Ce3Pt3Sb4 possesses a band gap of 0.08 eV.

Another example is CuSbPbS1.5Se1.5, with a band gap of 1.06 eV.